Values from experiment

Experiments find that BaHCl (P4/nmm, powder) has a unit cell of a = 4.394 Å.
Experiments find that C5H6O2N2 (Ibam, 123 K) has a unit cell of a = 13.179 Å, b = 13.201 Å, c = 6.215 Å, 9.01 Å³ per atom.
Experiment gives Cs2ZrCu3F12 (R-3m, 292 K) a unit cell of a = 7.156 Å, c = 20.447 Å, 16.79 Å³ per atom.
Experiments find that Na5H13C4P2O16 (C2/c) has a unit cell of 10.11 Å³ per atom.
Experiment gives NbBO4 (I41/amd) a unit cell of a = 6.214 Å, c = 5.476 Å, 8.81 Å³ per atom.
Experiments find that H7C4N7O (C2/c, 130 K) has a unit cell of 9.76 Å³ per atom.
Experiments find that Si2N2O (Cmc21) has a unit cell of a = 8.843 Å, b = 5.473 Å, c = 4.835 Å, 11.70 Å³ per atom.
Experiment gives Fe2SiO4 (Pnma, 77 K) a unit cell of a = 10.448 Å, b = 6.076 Å, c = 4.814 Å, 10.91 Å³ per atom.
Experiment gives C22H17NO (P-1, 123 K) a unit cell of a = 9.037 Å, b = 15.249 Å, c = 24.792 Å.
Experiments find that Na3MgPCO7 (P21/m, 300 K) has a unit cell of 11.58 Å³ per atom.
Experiment gives Ge0.98V0.02Te (R3m, doped, rhombohedral, hexagonal setting, 300 K) a unit cell of c = 10.573 Å.
Experiments find that Ba1.98Eu0.02SiO3.904N0.064 (Pnma) has a unit cell of b = 5.806 Å.
Experiment gives HoBi2BrO4 (P4/mmm, powder) a unit cell of a = 3.867 Å, c = 9.146 Å.
Experiment gives ZnC6O6N6H8 (P-1, 293 K) a unit cell of 13.05 Å³ per atom.
Experiments find that SnS1.6Se0.4 (P-3m1, CdI2-type layered) has a unit cell of c = 5.97 Å.
Experiments find that Co2PClO4 (C2/c) has a unit cell of 13.02 Å³ per atom.